The conduction band of Ga0.2In0.8Sb lies 0.23 eV above its valence band.

Mn₃Ga has a band gap of 0 eV. It is a metal.

For GaAs0.25Sb0.75, Eg = 0.68 eV.

Nb₃Ga has a band gap of 0 eV. It is a metal.

Going from GaSe0.7Te0.3 to Cu0.635Ga0.62Ge0.375S2, the band gap rises from 1.79 eV to 2.29 eV.